Values from experiment

[experimental] Al (Fm-3m, polycrystal, 295 K): Pressure at which hcp Al first appears on static compression of fcc Al at room temperature (±5 GPa; fcc is gone by about 280 GPa): value = 220 GPa
[experimental] Na0.5Bi0.5TiO3 (R3c, rhombohedral R3c (or monoclinic Cc) to orthorhombic Pnma perovskite): onset of Pnma phase, in coexistence with the low-pressure: value = 1.6 GPa
[experimental] TiOCl (Pmmn, powder, orthorhombic FeOCl-type, 300 K): orthorhombic Pmmn to monoclinic P2_1/m: value = 16 GPa
[experimental] ZnSe (F-43m, zinc blende): semiconductor-to-metal transition: value = 14.4 GPa
[experimental] LaGaO3 (R-3c): Hydrostatic pressure above which LaGaO3 takes the rhombohedral R-3c structure, transforming on compression from the orthorhombic Pbnm phase found at ambient conditions: value = 2.2 GPa